Take the band gap of La0.92Bi1.08S3 to be 0.98 eV.

The accepted value for the band gap of SnS2 is approximately 2.2 eV.